La5Ti2CuS5O7 is a semiconductor. Its forbidden gap is around 1.9 eV. LaCo2AsN is metallic, so its forbidden gap is 0 eV. SrLa2Ti3O10 is known to have a forbidden gap of 3.14 eV. For LaZn, the forbidden gap is zero.